Mo8Ga41 has no energy gap: it is a metal. With an energy gap of 2.05 eV, gallium selenide (GaSe) is a semiconductor.